The accepted value for the bandgap of Sr₂GaSbO₆ is 3.83 eV. Mo₈Ga₄₁ is a metal, with no bandgap. Ba₂GaSe₄ is a semiconductor whose bandgap is 1.63 eV. Li0.9Zn0.1Ge1.9Ga0.1N3 exhibits a bandgap of approximately 3.72 eV.